| composition | value [wt% Cr], experimental |
|---|---|
| Cu (Fm-3m, polycrystal): Equilibrium solubility limit of Cr in solid fcc Cu at 1050 degC, against Cr precipitates (rises with temperature) | 0.6 |
| Cu (Fm-3m, polycrystal): Equilibrium solubility limit of Cr in solid fcc Cu at 840 degC, against Cr precipitates (rises with temperature) | 0.1 |